K3GeS3(OH)(H2O)'s band gap is around 3.7 eV.

SrZnGeS4 is characterized by a band gap of about 3.63 eV.

The conduction band of Cu2.07Zn1.06Ge0.86Si0.10Se4 lies 1.36 eV above its valence band.

Ge2Ir2La is metallic, so its band gap is 0 eV.

GePtYb is a metal, with no band gap.

Si0.096Ge0.882Sn0.022 is a semiconductor. Its band gap is 0.74 eV.

Ce2Ge5Rh3 is a metal, with no band gap.

Another example is TaIrGe, with a band gap of around 1.64 eV.

Si0.068Ge0.916Sn0.016's band gap is around 0.71 eV.

The band gap of URh2Ge2 is 0 eV, as it is metallic.